Laboratory data

| composition | value [eV/atom], experimental |
|---|---|
| Co (Fm-3m, 1350 K): Enthalpy of mixing of the disordered fcc Co-Pt solid solution with 50 at.% Pt at 1350 K, per atom, relative to the pure metals (negative means mixing is exothermic) | -0.11 |